Experimental results

As measured, LiBS4Cl4O12 (P21/c) is found to have a unit cell of 17.47 Å³ per atom. C3H3ON (P21/c, 298 K) was studied experimentally, and its unit cell equals 9.77 Å³ per atom. TiFe2Sn0.98In0.02 (Fm-3m, 87.35% dense, 295 K) was studied experimentally, and its unit cell equals a = 6.062 Å. LiSn (P2/m) was studied experimentally, and its unit cell equals 20.53 Å³ per atom. As measured, KNaMg2Si4O10F2 (C2/m) is found to have a unit cell of 12.02 Å³ per atom. As measured, Ca3PI3 (I4132) is found to have a unit cell of a = 12.315 Å, 33.35 Å³ per atom. Cd2B6PbO12 (P21/c, 293 K) was studied experimentally, and its unit cell equals 10.48 Å³ per atom. Ba2Nd0.9Mn0.1MoO6 (I4/m, tetragonal rock-salt-ordered double perovskite, 1.5 K) was studied experimentally, and its unit cell equals a = 5.966 Å, c = 8.565 Å. Ta2Ni (I4/mcm) was studied experimentally, and its unit cell equals a = 6.197 Å, c = 4.86 Å, 15.55 Å³ per atom. As measured, Sr2ScNbO6 (P21/c, powder) is found to have a unit cell of a = 5.697 Å, b = 5.696 Å. Nb3CoS6 (P6322, 1.5 K) was studied experimentally, and its unit cell equals a = 5.741 Å, c = 11.866 Å. Pu2C3 (I-43d) was studied experimentally, and its unit cell equals a = 8.129 Å, 13.43 Å³ per atom. As measured, Ce10Ga5Cl4 (I4/mcm, 293 K) is found to have a unit cell of a = 7.955 Å, c = 31.793 Å, 26.47 Å³ per atom. BaPdSn3 (I4mm, powder) was studied experimentally, and its unit cell equals a = 4.879 Å. As measured, SrZn2Sb2 (P-3m1, polycrystal) is found to have a unit cell of a = 4.503 Å, c = 7.721 Å. SrAgP (P63/mmc) was studied experimentally, and its unit cell equals c = 8.23 Å. As measured, CsP2H5O6 (C2/c, 150 K) is found to have a unit cell of 13.17 Å³ per atom. As measured, Nd3Pd6Sb5 (Pmmn) is found to have a unit cell of c = 9.962 Å. C7H5IO3 (C2/c, 120 K) was studied experimentally, and its unit cell equals a = 38.467 Å, b = 4.577 Å, c = 19.93 Å. Cs2HfCl6 (Fm-3m, powder, 300 K) was studied experimentally, and its unit cell equals a = 10.421 Å. FeNiSi (Pnma, powder) was studied experimentally, and its unit cell equals c = 7.149 Å. Pd(PbBr3)2 (P21/c) was studied experimentally, and its unit cell equals a = 9.512 Å, b = 6.584 Å, c = 8.383 Å. As measured, H4Pb3C6N6O8 (C2/c, 293 K) is found to have a unit cell of 11.36 Å³ per atom. As measured, H8C3SN4O2 (P21/c, 100 K) is found to have a unit cell of 10.12 Å³ per atom. Na5P3H2O11 (P-1) was studied experimentally, and its unit cell equals 11.76 Å³ per atom. Ni0.99Co0.01Sb0.98As0.02S (P213) was studied experimentally, and its unit cell equals a = 5.933 Å. As measured, CuInCr4S8 (F-43m, powder, A-site ordered cubic spinel, 300 K) is found to have a unit cell of a = 10.06 Å. Ca2Ge7O16 (P-4b2, 295 K) was studied experimentally, and its unit cell equals a = 11.339 Å, c = 4.637 Å, 11.92 Å³ per atom. As measured, BaLiBO3 (P21/c) is found to have a unit cell of a = 6.372 Å, b = 7.022 Å. Li2MnNiO4 (Fd-3m) was studied experimentally, and its unit cell equals a = 8.217 Å. K4CdP2 (R-3m) was studied experimentally, and its unit cell equals a = 5.681 Å. ThGeO4 (I41/amd) was studied experimentally, and its unit cell equals a = 7.23 Å, c = 6.539 Å, 14.24 Å³ per atom.